Q: What heat of fusion has been measured for V2O5 (Pmmn, at 951 K, by drop calorimetry, on a powder)?
A: 66 kJ/mol.